BaZr0.84Fe0.16O3 is a semiconductor. Its band gap is around 3.0 eV.

The band gap in Ba3Sc2Cu2Se2O5 amounts to 3.09 eV.

The band gap in BaGa4Se7 amounts to around 2.64 eV.

For Ba8Si46, the band gap is zero.

The band gap of BaBiSe3 is 0.9 eV.

BaPt2Sb2 has no band gap: it is a metal.